E_g(dicalcium lead tetraoxide) = 2.94 eV. What is the band gap of PbGeS₃? It is about 2.57 eV.